Gadolinium manganite is a semiconductor whose band gap is 1.2 eV. Gd2CCl2 is a narrow-gap material with a band gap of around 0.39 eV. Gadolinium metal (Gd) has no band gap: it is a metal. Gadolinium(III) oxide is characterized by a band gap of 5.3 eV. The band gap in Gd2TiZnO6 amounts to 3.8 eV. Gd3Ga3Al2O12 is characterized by a band gap of 5.96 eV.